Bandgap
- Li₂PtO₃: 2.3 eV
- K₄Ce₂Ta₁₀O₃₀: 2.3 eV
- Si₄Al₂O₂N₆: 6.2 eV
- Y₃Ga₅O₁₂: 6.6 eV
- Bi₂Mo₃O₁₂: 2.88 eV
- Zn₄B₆O₁₂Se: 4.42 eV